LiMo6Se8 is a metallic conductor, and has no gap. BaMo6Se8 is metallic, so its gap is 0 eV. What is the gap of Ge0.969Ga0.026Mo0.005O2? It is approximately 4.6 eV. What is the gap of Mo6Te8? It has none, as it is a metal. Another example is Na2MoO4, with a gap of 4.57 eV. MgMoO4 has a 4.97 eV gap. The gap of CsLiMoO4 is around 4.2 eV. Y2Mo4O15 is a wide-gap material whose gap is around 3.5 eV. Mo2N is a metal, with no gap. The valence and conduction bands of Ca0.95Mn0.05MoO4 are separated by about 3.76 eV.